CuTaO₃ is known to have a band gap of around 2.23 eV. Sr3.00N0.97O0.050Bi1.060 is a semiconductor with a band gap of about 0.89 eV. The band gap of yttrium orthoferrite (YFeO₃) is 2.6 eV. The conduction band of YSeBO₂ lies 3.45 eV above its valence band. For Y4O4Se2.83, $E_g$ = 1.28 eV. La₃WO₆Cl₃ is a wide-gap material whose band gap is 3.84 eV.